Gadolinium cuprate (Gd₂CuO₄) is a semiconductor. Its band gap is around 1.41 eV.

The band gap in Cu₃PS₃Se amounts to 2.06 eV.

$E_g$(Cu₇GeSe₅I) = 1.37 eV.

The valence and conduction bands of Cu₃AsS₃ are separated by 1.0 eV.

Sr₂ScO₃CuSe ($E_g$ = 2.95 eV) is a semiconductor.

LiCu₃TiSe₄ is a semiconductor. Its band gap is approximately 1.86 eV.